Gap
- KThCuS₃: 2.95 eV
- Ru₂Th: 0 eV
- ThSeO: 1.65 eV
- Bi0.5Na0.5TiO3: 3.3 eV
- titanium(III) oxybromide: 1.65 eV
- Rb₂TiCu₂S₄: 2.19 eV
- Ti₃GaO: 0 eV
- Cu₃TiO₄: 2.15 eV
- BaTi(PO₄)₂: 3.8 eV
- potassium tetratitanate: 3.54 eV